The gap in Tl2Au4S3 amounts to 1.63 eV.

What is the gap of Ti3Au? It has none, as it is a metal.

Ag3AuTe2 is known to have a gap of around 0.58 eV.

The gap of CeAuSb2 is 0 eV, as it is metallic.

For AlAu4, the gap is zero.

Nb3Au is a metal, with no gap.